Take the band gap of EuErCuS3 to be about 1.93 eV. The band gap of Dy2O2Bi is 0 eV, as it is metallic. DyVO4 is a wide-gap material with a band gap of 3.72 eV. With a band gap of about 1.6 eV, Cu3DyS3 is a semiconductor. DyMn2O5 is a semiconductor whose band gap is 1.78 eV. DyNi2B2C is a metallic conductor, and has no band gap. DyNbO4 has a band gap of about 4.93 eV. For Dy, the band gap is zero. CdDy2S4 is a semiconductor whose band gap is 2.5 eV. What is the band gap of Dy4Ti(SeO)4? It is about 0.31 eV.